Gallium iodate exhibits a band gap of 3.94 eV. For Sr₂WO₅, the band gap is about 4.0 eV.